K₂Cu₂ThS₄ has a 2.17 eV gap.

The valence and conduction bands of K₂Sn₂S₅ are separated by about 2.36 eV.

For potassium tetrachloropalladate(II), the gap is 1.83 eV.

The valence and conduction bands of Berthollet's salt (KClO₃) are separated by approximately 8.0 eV.

K₂Au₄CdS₄ is characterized by a gap of 2.79 eV.

It takes around 4.1 eV to lift an electron across the gap of K₂BaP₂S₆.